Consider ZnSnO3, which has a band gap of about 3.5 eV. Nb3Sn2 is a metal ($E_g$ = 0 eV). What is the band gap of In4SnSe4? It is 1.6 eV. The accepted value for the band gap of SnSe0.7Te0.3 is about 0.64 eV.